{"formula": "FeCO3 (R-3c, at room temperature, by Mössbauer spectroscopy, on a natural mineral sample, for Fe)", "source": "lab-measured", "quadrupole splitting [mm/s]": 1.8}